SrPbO₃ and ScNb(PbO₃)₂ have band gaps of 1.76 and 3.2 eV, respectively. CsPb2Cl0.93Br4.07 is a wide-gap material with a band gap of 3.88 eV. The conduction band of Pb₂Pd(SeO₃)₂Cl₂ lies around 1.96 eV above its valence band. How wide is the band gap in PbBiO₂Br? It's 2.47 eV. The valence and conduction bands of KPb₂Br₅ are separated by approximately 4.12 eV.